The conduction band of GdCrO3 lies about 3.21 eV above its valence band. RbMoO3(IO3) possesses a band gap of 3.1 eV. Sn3PO5F is a wide-gap material whose band gap is 3.62 eV. Sr3Ti2O7's band gap is about 3.2 eV. Cs2Nb4O11 has a wider band gap (3.7 eV) than Fe(IO3)3 (2.1 eV).